Measured properties

[lab-measured] CeGePd (Pnma, in a sine-modulated pattern, at low temperature): magnetic order = antiferromagnetic
[lab-measured] EuSe2 (I4/mcm, tetragonal): magnetic order = antiferromagnetic